Band gap
- Cu3AsSe4 (I-42m): 0.88 eV
- Cu3AsS4: 1.24 eV
- Cs2SnAs2Se9: 1.45 eV
- AsP: 0.23 eV